Reported measurements

compound & method & core-level binding energy [eV] \\
\hline
SnPt3 (Pm-3m, for the 4f7/2 line, counted from the Fermi level, by x-ray photoemission, on a single crystal, for Pt) & experiment & 70.9 \\